Band gap
- GaAs0.6P0.4: 1.91 eV
- Ba2As2S5: 2.02 eV